Tb4Ti(SeO)4
Gap: 0.33 eV

TiRh
Gap: 0 eV

BaLa4Ti4O15
Gap: 3.85 eV

PbHg3Ti4O12
Gap: 2.12 eV

BaTiO3
Gap: 3.22 eV

TiGe2
Gap: 0 eV